formula & method & unit cell \\
\hline
La2Zr2O7 (Fd-3m, powder) & experiment & a = 10.795 Å \\